Table 6. Forbidden gap of some solids
Material	Eg (eV)
beryllium aluminum oxide	9.0
Cd0.9Be0.1Te	1.72
Be22W	0
TaBe12	0